Laboratory data

| compound | value [at%], lab-measured |
|---|---|
| AlPd2 (Pnma, polycrystal, 773 K): Solid solubility limit of Au in the AlPd2 phase at 500 °C, in atomic per cent of all atoms (from the Au-Al-Pd isothermal section) | 34 |